Energy gap
- CuGaS2: 2.43 eV
- Ga2Mo2C: 0 eV